Table 2. Gap of some solids
Material	E_g (eV)
Gd2S3	2.55
Sr18Ge9O5S31	3.61
Ta2NiS5	0.27
LiEuAsS3	2.0
KYbSiS4	2.34
(K3I)SmB12(GaS4)3	2.35